Values from experiment

compound	unit cell (measured)
BaPSe3 (P21/c)	b = 7.86 Å
ScFe2 (P63/mmc, powder)	a = 4.95 Å, c = 8.1 Å
Sr2BrN (R-3m)	a = 3.93 Å, c = 21.84 Å, 24.4 Å³ per atom
Y(Fe2Ge)2 (Pnnm, polycrystal, 1.5 K)	b = 7.39 Å
IrW (Pmma)	a = 4.45 Å, b = 2.76 Å, c = 4.81 Å, 14.8 Å³ per atom
ThTe2WO9 (I41/a, 293 K)	a = 19.48 Å, c = 7.74 Å, 14.1 Å³ per atom
ReH12C2S2N4Cl5O3 (P21/c)	13.1 Å³ per atom
MnHg(SCN)4 (I-4)	a = 11.31 Å, c = 4.25 Å
SrTbO3 (Pnma)	a = 5.96 Å, b = 8.35 Å, c = 5.87 Å, 14.6 Å³ per atom
C11H10N2O3S (Cm, 293 K)	10.1 Å³ per atom
LiPtF6 (R-3, 100 K)	c = 13.59 Å
NiBi3 (Pnma, orthorhombic NiBi3, Pnma setting, 300 K)	a = 8.88 Å, b = 4.1 Å, c = 11.49 Å
Gd2BO3F3 (P21/c)	11.9 Å³ per atom
NaS2 (I-42d)	a = 9.6 Å, c = 11.79 Å, 22.6 Å³ per atom
Mn4Si7 (P-4c2)	a = 5.53 Å, c = 17.46 Å, 12.1 Å³ per atom
C6H8N2O4 (P21/c, 180 K)	a = 3.7 Å, b = 7.03 Å, c = 16.16 Å
Ba0.6Sr0.37Eu0.03Al2O4 (P63)	c = 8.65 Å
ZnSnAs2 (I-42d)	a = 5.85 Å, c = 11.7 Å
LaGeI (P-3m1)	a = 4.27 Å, c = 11.83 Å
P (Cmce, 293 K)	a = 3.32 Å, b = 10.48 Å, c = 4.38 Å, 19.0 Å³ per atom
NbGaO4 (C2)	12.6 Å³ per atom
Cs12NbIn6As9 (P-1, 293 K)	36.5 Å³ per atom
C14H12CoN2O10 (P-1, 293 K)	9.8 Å³ per atom
CrSe (P63/mmc)	a = 3.68 Å, c = 6.02 Å, 17.7 Å³ per atom
Ag2NClO3 (Pnma)	a = 6.66 Å, b = 5.11 Å, c = 12.49 Å, 15.2 Å³ per atom
ErMn6Sn6 (P6/mmm)	a = 5.52 Å, c = 9.01 Å
PmIO (P4/nmm)	a = 4.01 Å, c = 9.18 Å
CuRhO2 (R-3m, powder)	a = 3.08 Å, c = 17.09 Å
Ba6Sn7S20 (C2/c, 293 K)	27.3 Å³ per atom
CH8N10 (P-1, 173 K)	9.6 Å³ per atom
C5H3ON3S (C2/c, 153 K)	12.3 Å³ per atom
CaH4SO6 (C2/c)	10.2 Å³ per atom